In the laboratory, Ca2MgSi2O7 (P-421m) shows a unit cell of a = 7.86 Å, c = 5.024 Å, 12.93 Å³ per atom. According to lab measurements, Mn(OH)2 (P-3m1) has a unit cell of a = 3.33 Å, c = 4.7 Å. In the laboratory, YPd5Al2 (I4/mmm, powder, tetragonal ZrNi2Al5-type) shows a unit cell of a = 4.121 Å, c = 14.822 Å. According to lab measurements, H2C2NO (P21/c) has a unit cell of 9.50 Å³ per atom.